Reported measurements

[experimental] VCrNbMoTaB5 (Cmcm, 99.4% dense, load 0.98 N): Vickers hardness = 34.1 GPa
[experimental] Ti3AlC (Pm-3m, polycrystal): Vickers hardness = 7.8 GPa
[experimental] PuNi3 (R-3m, polycrystal, load 0.245 N): Vickers hardness = 4.89 GPa
[experimental] ScRh3 (Pm-3m, polycrystal): Vickers hardness = 1.9 GPa